Bandgap
- scandium vanadate (ScVO₄): 3.49 eV
- NdVO₄ (zircon): 3.72 eV
- LaVSb₃: 0 eV
- Lu0.5Tb0.5VO4: 3.0 eV